The bandgap of CeAuAl3 is 0 eV, as it is metallic.

For AuTl, the bandgap is zero.

La3Sb4Au3 exhibits a bandgap of 0.15 eV.

For gold diantimonide, the bandgap is zero.